composition	value (measured) [1e-8 Ohm m]
K (Im-3m, 273 K): Electrical resistivity of solid potassium at 273 K under a hydrostatic pressure of 0.098 GPa, down from 6.453e-8 Ohm m at zero pressure	5.392